compound & method & unit cell \\
\hline
KMoOPO4Cl (P4/nmm, tetragonal, 293 K) & experiment & a = 6.436 Å, c = 7.271 Å \\
Cs2MnTe2 (Ibam) & experiment & a = 7.963 Å, b = 15.198 Å, c = 7.139 Å, 43.20 Å³ per atom \\